YbC6 is a metallic conductor, and has no gap.

CeC2 is a metal, with no gap.

Ag2CO3 has a gap of 2.5 eV.

Gd2CCl2 possesses a gap of about 0.39 eV.

La2C3 is a metallic conductor, and has no gap.

Mo3C2 is a metal (E_g = 0 eV).